Lithium triniobate (LiNb₃O₈) (E_g = 3.71 eV) is a wide-gap material.

PbHg₃Ti₄O₁₂ and tantalum pentoxide (Ta₂O₅) have forbidden gaps of 2.12 and 4.0 eV, respectively.

LuFeO₃ has a 2.06 eV forbidden gap.

The forbidden gap of europous oxide (1.12 eV) is narrower than that of AgScO₂ (3.8 eV).

Another example is LiNb0.11Ta0.89O3, with a forbidden gap of about 4.01 eV.

Copper divanadate is characterized by a forbidden gap of 2.2 eV.

Europium(II) orthosilicate (Eu₂SiO₄) possesses a forbidden gap of approximately 2.5 eV.

Take the forbidden gap of zinc tantalate (ZnTa₂O₆) to be around 4.36 eV.